Eu(CdSb)2 is a semiconductor. Its band gap is 0.52 eV. The conduction band of copper cadmium germanium sulfide (Cu2CdGeS4) lies 2.05 eV above its valence band.